Cr5Si3 has no band gap: it is a metal.

E_g(SiHO0.14) = 2.47 eV.

U3Si is a metallic conductor, and has no band gap.

LaPtSi has no band gap: it is a metal.